composition, source, unit cell
BaPdGe (P213), lab-measured, a = 6.771 Å